The band gap of Mo6I2S6 is 0 eV, as it is metallic. Pb2MoO5 (Eg = 4.25 eV) is a wide-gap material. Dy2Mo2O7 has a band gap of 0.17 eV. The conduction band of Mo4Ru2Se8 lies 1.3 eV above its valence band. The band gap of MoRe is 0 eV, as it is metallic. TlMo6S8 is metallic, so its band gap is 0 eV.